Q: What refractive index has been measured for Al0.342Ga0.658As (F-43m, at 825 nm, 293 K)?
A: 3.382.

Task: give the experimental result for NH4CoCl3 (P63/mmc, at 589 nm, in the basal plane).
Answer: refractive index 1.68

Q: What refractive index has been measured for AsS (P21/c, at 589 nm, least principal value)?
A: 2.538.

Q: What refractive index has been measured for Ta2NiS5 (Cmcm, at 6849 nm, least principal value)?
A: 2.45.

Q: What refractive index has been measured for MoO3 (Pnma, at 900 nm, middle principal value)?
A: 2.299.

Task: give the experimental result for Mg2SiO4 (Pnma, at 589 nm, least principal value).
Answer: refractive index 1.635

Q: What refractive index has been measured for PbWO4 (I41/a, at 632.8 nm, along c)?
A: 2.163.

Task: give the experimental result for AlAsO4 (P42/mnm, at 589 nm, in the basal plane).
Answer: refractive index 1.905